BaCdGeS4 (E_g = 2.58 eV) is a semiconductor.

Take the forbidden gap of Rb2Sn2S8 to be around 2.16 eV.

Another example is ZnGa6Pb5S15, with a forbidden gap of around 2.32 eV.

LiLa3GeS7 (E_g = 3.02 eV) is a wide-gap material.

Ti2SC has a forbidden gap of 0 eV. It is a metal.

For Tl2Sn(AsS3)2, the forbidden gap is around 1.68 eV.

The valence and conduction bands of Ce3Cl(SiS4)2 are separated by about 2.77 eV.

The valence and conduction bands of EuCu2SiS4 are separated by 2.36 eV.

LaBS3 has a forbidden gap of around 3.18 eV.

Mo6S8 has no forbidden gap: it is a metal.